The bandgap is 1.53 eV for copper indium disulfide and 1.02 eV for CuIn0.88Ga0.12Se2.